Values from experiment

compound & method & transverse speed of sound [km/s] \\
\hline
LuNi0.98Co0.02Sb (F-43m, 295 K) & experiment & 2.594 \\
Be (P63/mmc, polycrystal, 295 K) & experiment & 8.88 \\
C (Fd-3m, 295 K) & experiment & 12.35 \\
WC (P-6m2, ceramic, 98.5% dense) & experiment & 4.4 \\